NaAg2 is a metal (E_g = 0 eV).

E_g(AgAlP2Se6) = 2.42 eV.

Li0.6Ag0.4GaS2 is known to have a bandgap of around 3.4 eV.

Take the bandgap of Cs2AgTlCl6 to be approximately 1.96 eV.